Forbidden gap
- CuRhO₂: 1.9 eV
- Ba₂Cd₂Cu₂S₅: 2.21 eV